The conduction band of GdAl3(BO3)4 lies approximately 7.08 eV above its valence band. Ca2GdSbO6 is characterized by an energy gap of approximately 4.7 eV.